Gap
- Rh₂Te: 0 eV
- Nb₃Te₄: 0 eV
- MnZnTe₂: 2.0 eV
- ZrTe₃: 0 eV
- TeO₃: 3.25 eV
- TlFeTe₂: 0.42 eV
- VAl(TeO₄)₂: 2.9 eV
- In2Cu0.9AgTe4: 0.89 eV
- LiCu₃TiTe₄: 1.34 eV
- Hg₃Te₂Cl₂: 2.63 eV